Magnesium germanium phosphide (MgGeP2) possesses a gap of 2.0 eV. Sr2FeGe2S6O exhibits a gap of about 2.24 eV. Cadmium germanium diarsenide has a 0.53 eV gap. What is the gap of GePdYb? It has none, as it is a metal.